As₂O₃ (Eg = 4.0 eV) is a wide-gap material. How wide is the energy gap in BiB₂O₄(OH)? It's 4.28 eV. Bi₂GaNbO₇ has a wider energy gap (2.75 eV) than V₃O₅ (0.62 eV). Mn₂O₃ is a narrow-gap material with an energy gap of around 0.45 eV. It takes approximately 2.66 eV to lift an electron across the energy gap of DyV₂BiO₈. For NaV₂O₅, the energy gap is approximately 0.9 eV. Bi₃Re₃O₁₁ is a metallic conductor, and has no energy gap. ThSO is a semiconductor whose energy gap is about 2.22 eV. The valence and conduction bands of Ba₅(BO₃)₃F are separated by 5.3 eV.